The bandgap of Pb7Bi4Se13 (0.29 eV) is narrower than that of Bi4O7 (1.82 eV). For GdFe2BiO6, $E_g$ = 1.8 eV. The bandgap in BiSnSbO6 amounts to 2.83 eV. What is the bandgap of Bi3Sr? It has none, as it is a metal. The bandgap of Bi2Ir is 0 eV, as it is metallic. Dibismuth tritelluride is characterized by a bandgap of around 0.15 eV. GdPdBi possesses a bandgap of 0.08 eV. It takes 3.0 eV to lift an electron across the bandgap of Bi2W2O9. For LaBi2ClO4, $E_g$ = 2.79 eV.